Measured properties

Cu8.06Pd1.794Sn3.146 (P63/m) by measurement -> unit cell a = 7.409 Å, c = 8.008 Å